What is the energy gap of AgBiSe2? It is around 0.6 eV. AgBi has no energy gap: it is a metal.